Reported measurements

Al2O3 (R-3c, from a model of the critical points, by vacuum ultraviolet spectroscopy) | experimental | exciton binding 0.13 eV